| Material | E_g (eV) |
|---|---|
| Y4AlSiNO8 | 4.56 |
| Al2Y | 0 |
| Rh5Y | 0 |
| Ba2YNbO6 | 3.8 |